Researchers measured TbAl2Ge2 (P-3m1) and found that its unit cell is a = 4.24 Å, c = 6.66 Å, 20.7 Å³ per atom.
Researchers measured LiNb3O8 (P21/c) and found that its unit cell is 11.4 Å³ per atom.
Researchers measured N2O5 (P63/mmc) and found that its unit cell is a = 5.41 Å, c = 6.57 Å, 11.9 Å³ per atom.
When EuH4S2NO8 (P21/c, 296 K) is measured, the unit cell is 10.5 Å³ per atom.
Researchers measured Ca2CoSi2O7 (P-421m) and found that its unit cell is a = 7.84 Å, c = 5.02 Å, 12.9 Å³ per atom.
When In2P3H3O9 (P63/m, 293 K) is measured, the unit cell is a = 8.25 Å, c = 7.69 Å, 13.3 Å³ per atom.
Researchers measured Li2CaGe (Pmmn, 295 K) and found that its unit cell is a = 5.77 Å, b = 4.65 Å, c = 6.37 Å.
When SmMn7O12 (C2/m, powder, 100 K) is measured, the unit cell is b = 7.33 Å.
When KSrVO4 (P212121) is measured, the unit cell is a = 5.87 Å, b = 7.49 Å, c = 10.02 Å, 15.7 Å³ per atom.
When EuB4O7 (Pmn21, powder) is measured, the unit cell is c = 4.24 Å.
Researchers measured Mn2SnRh (I-4m2, powder, 295 K) and found that its unit cell is a = 4.29 Å, c = 6.62 Å.
Researchers measured Na(CO)2 (P21/c, powder, 295 K) and found that its unit cell is a = 3.49 Å, b = 6.82 Å, c = 10.35 Å.